As measured, MnSi (P213) is found to have a unit cell of a = 4.556 Å, 11.82 Å³ per atom.